ScV0.1P0.9O4 has a wider bandgap (4.24 eV) than Ba2PbO4 (1.7 eV).

CsIn0.33W1.67O6 is known to have a bandgap of about 3.5 eV.

Pb5Ge3O11 exhibits a bandgap of 3.2 eV.